| Compound | Bandgap (eV) |
|---|---|
| LiZnAs | 1.51 |
| Li₂IrSi₃ | 0 |
| Li₅AlSe₄ | 3.65 |
| LiMo₆Se₈ | 0 |
| LiNiPO₄ | 5.1 |
| Li₂SrGeS₄ | 3.75 |